GaAs0.4P0.6 is a semiconductor whose gap is 2.1 eV. NH4H2PO4 has a gap of approximately 6.8 eV. Nb2P5 is a metal, with no gap. CdSnP2 possesses a gap of 1.17 eV. CdP4 exhibits a gap of around 1.0 eV. HfOsP is a metallic conductor, and has no gap. Fe2P is a metal, with no gap. GaAs0.6P0.4 is a semiconductor whose gap is around 1.91 eV. The gap of CsPbPSe4 is approximately 2.08 eV. For AgAlP2Se6, the gap is 2.42 eV.